MnZnTe2
Band gap: 2.0 eV

Co2MnSi
Band gap: 0 eV

manganese
Band gap: 0 eV

sodium manganese phosphate (NaMnPO4)
Band gap: 5.18 eV

MnAl6
Band gap: 0 eV

Mn3B4
Band gap: 0 eV